When Zr0.94Sc0.06O1.97 (P21/c) is measured, the unit cell is a = 5.16 Å, b = 5.207 Å, c = 5.31 Å. Researchers measured TlTaF6 (R-3, powder) and found that its unit cell is a = 7.672 Å. When Ca2NbInO6 (P21/c) is measured, the unit cell is 12.52 Å³ per atom. When TbV6Sn6 (P6/mmm, 295 K) is measured, the unit cell is a = 5.521 Å, c = 9.179 Å. When K6Fe24CuS26Cl (Pm-3m) is measured, the unit cell is a = 10.385 Å, 19.31 Å³ per atom. Researchers measured Rb2B4O7 (P-1) and found that its unit cell is 12.80 Å³ per atom. Researchers measured Er4Ti(SeO)4 (C2/m, powder, 295 K) and found that its unit cell is b = 3.688 Å. When NbSeI (F-43m, 300 K) is measured, the unit cell is a = 10.779 Å. Researchers measured Mg3Al2Si3O12 (Ia-3d, 30 K) and found that its unit cell is a = 11.439 Å, 9.36 Å³ per atom. Researchers measured Na2NpO4 (Pbam, 295 K) and found that its unit cell is a = 9.715 Å, b = 5.732 Å, c = 3.459 Å. Researchers measured C18H32N2O4Zn (P2/c, 106 K) and found that its unit cell is b = 5.455 Å. When TbAl2Si2 (P-3m1, powder) is measured, the unit cell is a = 4.184 Å, c = 6.596 Å. When Ca2InN (Cmcm) is measured, the unit cell is a = 3.532 Å, b = 20.204 Å, c = 4.969 Å, 22.16 Å³ per atom. Researchers measured CePt3B (P4mm, tetragonal CePt3B type) and found that its unit cell is a = 4.003 Å, c = 5.075 Å. Researchers measured Zr6FeTe2 (P-62m, powder) and found that its unit cell is a = 7.757 Å, c = 3.625 Å. When Tm2S3 (Ia-3) is measured, the unit cell is a = 12.489 Å, 24.35 Å³ per atom. Researchers measured CsMnF4 (P4/n, 24.3 K) and found that its unit cell is a = 7.915 Å. When BaN2 (C2/c, 295 K) is measured, the unit cell is 18.39 Å³ per atom. When TeVO4 (P21/c, beta, monoclinic, 10 K) is measured, the unit cell is a = 4.392 Å, b = 13.515 Å. Researchers measured C5H18B9N (P-1, 160 K) and found that its unit cell is 9.06 Å³ per atom. Researchers measured Zn0.973Ga0.018S (F-43m) and found that its unit cell is a = 5.406 Å. When FeS (P4/nmm, powder, tetragonal mackinawite) is measured, the unit cell is a = 3.674 Å, c = 5.033 Å. Researchers measured Na2MgSiO4 (Pna21, 293 K) and found that its unit cell is a = 10.835 Å, b = 5.279 Å, c = 7.067 Å, 12.63 Å³ per atom. When BaIr2B2 (I4/mmm) is measured, the unit cell is a = 3.935 Å.